Laboratory data

- SiC (P63mc, 4-layer polytype, film): relative lattice mismatch (contraction positive) of a 4H-SiC epilayer with 4e19 N atoms per cm3 against its p-type 4H-SiC substrate: value (measured) 11.6 x 10^-5